Some typical values of the band gap are 0 eV for dysprosium nickel borocarbide (DyNi₂B₂C), 2.45 eV for Na₂FeH₄C₅(N₂O)₃, 2.2 eV for CF0.5 and 0 eV for Sc₃FeC₄.